Another example is MgO, with a band gap of 7.8 eV. Sr₂SnO₄ has a wider band gap (4.6 eV) than NdCuTeO (2.26 eV). TiOCl is characterized by a band gap of approximately 1.8 eV.